The forbidden gap of thallium monobromide (TlBr) is 2.68 eV. What is the forbidden gap of CuTeBr? It is about 1.4 eV. What is the forbidden gap of cesium bromide (CsBr)? It is approximately 7.3 eV. With a forbidden gap of about 2.29 eV, Pb2.8SBr1.8I1.9 is a semiconductor. The forbidden gap of CsPb2Cl3.57Br1.43 is around 4.1 eV. Cs2SnBr4.25Cl1.75 exhibits a forbidden gap of 3.33 eV.